Table 7. Band-gap energy of some solids
Material	Eg (eV)
ScPd2Sn	0
YbPd	0
Ta3Pd3Te14	0
palladium diantimonide	0
Te2Pd	0
YbPdCu4	0
La7Pd3	0
GdPdBi	0.08
Y2PdGe3	0
TmSbPd	0.09